Reported measurements

composition, source, magnetic order
"Gd7Pd3 (P63mc, from magnetisation against temperature)", experimental, ferromagnetic
"UAu2Si2 (I4/mmm, tetragonal ThCr2Si2 type)", experimental, antiferromagnetic
"CrSbSe3 (Pnma, at 1.8 K, by magnetometry, on a single crystal)", experimental, ferromagnetic
"MnSnTeO6 (P321, powder, chiral trigonal, MnSb2O6 type, 3 K)", experimental, antiferromagnetic